The bandgap of Tb is 0 eV, as it is metallic.

Tb2O3's bandgap is approximately 3.8 eV.

Ba2TbBiO6 is a semiconductor. Its bandgap is 0.92 eV.

For CsCdTbSe3, E_g = 2.67 eV.

The bandgap of TbO2 is 2.0 eV.

Take the bandgap of TbV2BiO8 to be 2.62 eV.